CeCd₃P₃ is a semiconductor with an energy gap of 0.75 eV.

CuP₂ is a semiconductor whose energy gap is 1.55 eV.

Consider Ag₇PbP₃S₁₂, which has an energy gap of about 2.09 eV.

What is the energy gap of Co(SiP)₃? It is about 1.46 eV.